It takes 2.62 eV to lift an electron across the band gap of Cu2BaSiSe4.

What is the band gap of LaIr2Si2? It has none, as it is a metal.

The conduction band of Cu2CdSiS4 lies 2.45 eV above its valence band.

The band gap in Fe2SiSe4 amounts to around 0.66 eV.